For CaSi2, the band gap is zero. CaBi3 is a metal, with no band gap. Li3CaMnN3 is characterized by a band gap of 1.19 eV. CaPd2Ge2 has a band gap of 0 eV. It is a metal. With a band gap of 6.0 eV, CaI2 is an insulator. The band gap of CaNi2As2 is 0 eV, as it is metallic.